| Crystal | Eg (eV) |
|---|---|
| AlPO₄ | 8.1 |
| LaCd₃P₃ | 0.73 |
| Nb₃P | 0 |
| GaAs0.4P0.6 | 2.1 |